The conduction band of Ca2.5Sr0.5Ti2O7 lies 3.9 eV above its valence band.

Hf0.3Ti0.7Se2 is known to have an energy gap of about 0.1 eV.

Ni₃Th₇ is metallic, so its energy gap is 0 eV.

The energy gap in ThNF amounts to around 3.0 eV.